Measured properties

NdAuAl4Ge2 (R-3m, rhombohedral, triangular Nd layers, hexagonal setting) was studied experimentally, and its unit cell equals a = 4.23 Å, c = 31.36 Å.